The valence and conduction bands of SrLa2Ti3O10 are separated by approximately 3.14 eV. The bandgap in V2O5 amounts to around 2.24 eV. Co2O3 is known to have a bandgap of 1.8 eV. The accepted value for the bandgap of BaTa2O6 is 4.1 eV. Going from Ti0.99Sn0.01O2 to Gd2O3, the bandgap rises from 3.32 eV to 5.3 eV.